Experimental results

compound, source, unit cell
BeSiN2 (Pna21), experimental, "a = 4.977 Å, b = 5.747 Å, c = 4.674 Å, 8.36 Å³ per atom"
"SrSi2 (P4132, 295 K)", experimental, a = 6.536 Å
"Co3S4 (Fd-3m, powder)", experimental, a = 9.416 Å
UPt (Cmcm), experimental, "a = 3.703 Å, b = 10.792 Å, c = 4.391 Å, 21.93 Å³ per atom"
LaAl2Ag3 (P6/mmm), experimental, "a = 5.565 Å, c = 4.521 Å, 20.21 Å³ per atom"
"BaMnPF (P4/nmm, powder)", experimental, a = 4.179 Å
"Sb2ClF17 (P21/c, 299 K)", experimental, 14.93 Å³ per atom
GdCo3Ni2 (P6/mmm), experimental, "a = 4.948 Å, c = 3.98 Å"
"MnH6C2SO6 (Fddd, 291 K)", experimental, "a = 12.453 Å, b = 13.616 Å, c = 13.984 Å, 9.26 Å³ per atom"
ScGaPd2 (Fm-3m), experimental, a = 6.346 Å
"Ca0.7Sr0.3TiGeO5 (P21/c, 298 K)", experimental, a = 6.687 Å
"Mn3SnC (Pm-3m, powder, cubic antiperovskite, 300 K)", experimental, a = 3.994 Å
"C10H9N2 (P-1, 110 K)", experimental, 9.66 Å³ per atom
"Cs4Zr3Se14 (C2/c, 153 K)", experimental, 31.93 Å³ per atom
La3InS6 (P21212), experimental, "a = 13.946 Å, b = 16.912 Å, c = 4.079 Å, 24.05 Å³ per atom"
"C16H12N2O8PtS4 (P-1, 173 K)", experimental, 11.49 Å³ per atom
Hg3Cl2O2 (P21/c), experimental, 19.60 Å³ per atom
RbTeF5 (Pnma), experimental, "a = 14 Å, b = 6.288 Å, c = 11.466 Å, 18.03 Å³ per atom"
"NpSO (P4/nmm, 100 K)", experimental, "a = 3.809 Å, c = 6.649 Å, 16.08 Å³ per atom"
PtO (P42/mmc), experimental, "a = 3.04 Å, c = 5.34 Å, 12.34 Å³ per atom"
Na3AgO2 (Ibam), experimental, "a = 5.46 Å, b = 10.9 Å, c = 5.92 Å, 14.68 Å³ per atom"
Na2MgSiO4 (Pc), experimental, a = 5.26 Å
KVPO5 (Pna21), experimental, "a = 12.764 Å, b = 6.365 Å, c = 10.515 Å, 13.35 Å³ per atom"
C3H3ON (P21/c), experimental, 9.68 Å³ per atom
"MnSb2O6 (P-31m, 298 K)", experimental, "a = 5.207 Å, c = 4.663 Å, 12.16 Å³ per atom"
Tl3CO3F (P21/m), experimental, 18.27 Å³ per atom
Cu5Sn2Te7 (C2), experimental, "a = 13.549 Å, b = 6.052 Å, c = 9.568 Å"
"BaRuO3 (P63/mmc, 6-layer polytype)", experimental, "a = 5.713 Å, c = 14.05 Å"
"MnH10C6O10 (P21/c, 294 K)", experimental, 9.11 Å³ per atom
LiBeP (P4/nmm), experimental, "a = 3.617 Å, c = 6.032 Å, 13.15 Å³ per atom"
"ErTiGe (P4/nmm, polycrystal, 295 K)", experimental, "a = 4.019 Å, c = 7.548 Å"
YP3O9 (R-3), experimental, "a = 21.042 Å, c = 12.159 Å, 14.94 Å³ per atom"